Table 2. Band gap of some solids
Material	Eg (eV)
HgMg	0
PbHg3Ti4O12	2.12